SrC2 (I4/mmm) by measurement -> unit cell a = 4.114 Å, c = 6.766 Å, 19.09 Å³ per atom
C10H11BrO (P21, 100 K) by measurement -> unit cell 9.86 Å³ per atom
AsH15C3N2O5 (P21/c, 293 K) by measurement -> unit cell 8.62 Å³ per atom
LiScO2 (I41/amd, powder) by measurement -> unit cell a = 4.179 Å, c = 9.361 Å
Li5BiO5 (Cm, powder) by measurement -> unit cell a = 9.964 Å, b = 4.148 Å, c = 5.941 Å
CoPH6NO5 (Pmn21, 293 K) by measurement -> unit cell a = 5.621 Å, b = 8.766 Å, c = 4.797 Å, 8.44 Å³ per atom
BaS (Fm-3m, rocksalt) by measurement -> unit cell a = 6.387 Å
Eu0.816Ba0.184O (Fm-3m) by measurement -> unit cell a = 5.218 Å
C8H24N6NiO4 (P-1, 296 K) by measurement -> unit cell 8.43 Å³ per atom
Sb2Te2.38Se0.62 (R-3m) by measurement -> unit cell a = 4.213 Å, c = 30.1 Å
H7C2SN4Cl (P21/c, 295 K) by measurement -> unit cell 10.93 Å³ per atom
Nb2SbC (P63/mmc, powder) by measurement -> unit cell a = 3.329 Å, c = 13.21 Å
BaGd2ZnO5 (Pnma, powder, orthorhombic green phase (BaY2CuO5 type), (Pbnm setting) by measurement -> unit cell a = 7.157 Å, b = 12.494 Å, c = 5.774 Å
BaCuSi4O10 (P4/ncc) by measurement -> unit cell a = 7.441 Å, c = 16.137 Å, 13.96 Å³ per atom
Ho3InN (Pm-3m) by measurement -> unit cell a = 4.761 Å, 21.59 Å³ per atom
Co2P2H4CO7 (C2/c, 293 K) by measurement -> unit cell 10.36 Å³ per atom
SiO2 (P3221) by measurement -> unit cell a = 4.912 Å, c = 5.404 Å, 12.55 Å³ per atom
Sr3Cr2O8 (R-3m, powder, trigonal R-3m, 300 K) by measurement -> unit cell a = 5.572 Å, c = 20.172 Å
Li2PrN5O15 (Pnnm) by measurement -> unit cell a = 9.02 Å, b = 10.532 Å, c = 11.779 Å, 12.16 Å³ per atom
U3Si (I4/mcm) by measurement -> unit cell a = 6.033 Å, c = 8.69 Å, 19.77 Å³ per atom
MgCr2S4 (Fd-3m, powder) by measurement -> unit cell a = 10.09 Å
TbAl9Fe4Si6 (P42/nmc, 298 K) by measurement -> unit cell a = 8.718 Å, c = 15.171 Å, 14.41 Å³ per atom
HCl (Cmc21, powder, 92.4 K) by measurement -> unit cell b = 5.082 Å
Y3Ni2 (P41212) by measurement -> unit cell a = 7.104 Å, c = 36.597 Å, 23.09 Å³ per atom
PbVO3Cl (Pnma, powder, 295 K) by measurement -> unit cell a = 10.03 Å, b = 5.273 Å, c = 7.173 Å
BH5N2F4 (C2/c) by measurement -> unit cell 8.85 Å³ per atom
Ba3In2Cu2S1.5Se0.5O5 (I4/mmm) by measurement -> unit cell a = 4.196 Å
CrSb2 (Pnnm, powder) by measurement -> unit cell a = 6.025 Å, b = 6.871 Å, c = 3.271 Å
Ba2YOsO6 (Fm-3m, powder, 295 K) by measurement -> unit cell a = 8.356 Å
BaCaSiO4 (P63mc) by measurement -> unit cell a = 11.019 Å, c = 7.016 Å, 13.17 Å³ per atom
BiPS4 (Ibca) by measurement -> unit cell a = 10.601 Å, b = 11.112 Å, c = 19.661 Å, 24.13 Å³ per atom
CrSn2 (Fddd) by measurement -> unit cell a = 5.417 Å, b = 9.44 Å, c = 18.396 Å, 19.60 Å³ per atom